The bandgap is 1.55 eV for cadmium silicon diarsenide, 2.82 eV for Cd0.45Mg0.55Se, 4.5 eV for cadmium dibromide (CdBr2) and 2.62 eV for Na6Cd7S10.